Na2CuSbS3
Gap: 1.8 eV

RbHgSbSe3
Gap: 1.75 eV

Nb5Sb4
Gap: 0 eV

MgAgSb
Gap: 0.16 eV

Si2Sb2Te5
Gap: 0.62 eV

ZnSnSb2
Gap: 0.4 eV

UPdSb
Gap: 0 eV

RuSb2
Gap: 0.3 eV

KHgSbSe3
Gap: 1.85 eV

Dy4GaSbS9
Gap: 2.58 eV